Experimental results

When Mn3Cu0.5Rh0.5N0.87 (Pm-3m, 295 K) is measured, the unit cell is a = 3.934 Å.

When Na4CaP6O18 (C2/c, 293 K) is measured, the unit cell is 12.81 Å³ per atom.

Researchers measured C4H7O2NS (P212121, 293 K) and found that its unit cell is a = 5.673 Å, b = 9.938 Å, c = 9.941 Å, 9.34 Å³ per atom.

When KErP4O12 (P21/c) is measured, the unit cell is 13.14 Å³ per atom.

Researchers measured BaVSeO5F (Pbca, 293 K) and found that its unit cell is a = 8.397 Å, b = 13.174 Å, c = 10.054 Å, 15.45 Å³ per atom.

Researchers measured Rb6Br4O (R-3c) and found that its unit cell is a = 13.078 Å, c = 16.466 Å, 36.95 Å³ per atom.

When MnCo1.9Ir0.1Si (Fm-3m) is measured, the unit cell is a = 5.681 Å.

When Mo0.1Ta0.9S2 (R3m, 3-layer polytype) is measured, the unit cell is a = 3.296 Å, c = 18.06 Å.